Band-gap energy
- NdVO₄ (zircon): 3.72 eV
- VTa₃S₆: 0 eV
- Rb₂LiVO₄: 3.8 eV
- FeVO₄: 2.1 eV